The band gap is 2.29 eV in ZnIn2S4 (hexagonal), against 1.28 eV in ZnCr2Se4. SrZn2P2 has a band gap of around 1.7 eV. RbZn2BO3Cl2 possesses a band gap of approximately 6.26 eV. The valence and conduction bands of Zn2NBr are separated by about 3.28 eV. It takes 2.78 eV to lift an electron across the band gap of Zn0.24Ga0.76N0.76O0.24.